E_g(Tb₄Ti(SeO)₄) = 0.33 eV.

RbTiPO₅ is a wide-gap material whose band gap is approximately 3.35 eV.